Some typical values of the bandgap are 4.2 eV for CaGa2S4, 2.53 eV for GdSF, 4.1 eV for BaAl2S4 and 2.58 eV for Ho2S3.